The bandgap in Cs3Bi2Br4.44I4.56 amounts to approximately 2.13 eV. Eg(MgBi₂O₆) = 1.8 eV. With a bandgap of 2.6 eV, GdV₂BiO₈ is a semiconductor. Bismuth selenoiodide (BiSeI) has a bandgap of 1.32 eV.